| compound | unit cell, experimental |
|---|---|
| ScAl (Pm-3m) | a = 3.39 Å |
| EuAl2Ge2 (P-3m1, 293 K) | a = 4.21 Å, c = 7.32 Å, 22.5 Å³ per atom |
| Tb2Ni1.78In (P4/mbm, 29.9 K) | a = 7.35 Å, c = 3.66 Å |
| Ba2CeC3O9F (P21/m) | 13.6 Å³ per atom |
| Ba2Ni5Ge4 (C2/m) | a = 12.52 Å, b = 4.06 Å, c = 9.5 Å |
| La2MgTiO6 (P21/c, powder) | a = 5.56 Å |
| Bi0.90Sb0.10 (R-3m, 15 K) | a = 4.53 Å, c = 11.8 Å |
| Sn0.5In0.5Te (Fm-3m, 295 K) | a = 6.26 Å |
| C14H10N4O6Zn (P-1, 150 K) | 10.8 Å³ per atom |
| Mn2CoGe (F-43m, polycrystal) | a = 5.8 Å |
| TeO3 (R-3c, powder) | a = 4.9 Å, c = 13.02 Å |
| K6NbTlAs4 (Pnma, 293 K) | a = 18.79 Å, b = 10.44 Å, c = 7.71 Å, 31.5 Å³ per atom |
| Cr2Te4O11 (P21/c) | 14.9 Å³ per atom |
| CuNiPdPt (Fm-3m) | a = 3.76 Å |
| CsTlO (C2/m) | a = 13.83 Å, b = 3.8 Å, c = 6.63 Å |
| LiNbWO6 (R3c, 292 K) | a = 5.15 Å, c = 13.67 Å |